Laboratory data

- ReH12C4S2N2ClO (P21/c, 291 K): unit cell (measured) 10.56 Å³ per atom